Band gap
- Gd2InSbO7: 2.9 eV
- Gd2SeO2: 3.6 eV